The forbidden gap is 0 eV for LaCu6, 1.3 eV for KHfCuSe3, 3.5 eV for CuYO2 and 1.5 eV for LiIn2CuSe4.